The energy gap in SrY₂S₄ amounts to 3.1 eV. The energy gap of YSi₃Ni is 0 eV, as it is metallic. CFe₂Si₂Y₂ is a metallic conductor, and has no energy gap. YCu₂ is a metallic conductor, and has no energy gap.